Band gap
- CaMnBi2: 0 eV
- Ca0.999Eu0.001MgSi2O6: 7.9 eV
- Ca5Sb2(NH)2: 1.88 eV
- Ca0.95Mn0.05MoO4: 3.76 eV
- Sr2CaTeO6: 3.75 eV
- Ca2FeOsO6: 1.2 eV
- CaSiN2 (orthorhombic): 4.16 eV
- calcia (CaO): 7.0 eV
- Ca(ZnSb)2: 0.26 eV
- Ca2NiOsO6: 0.33 eV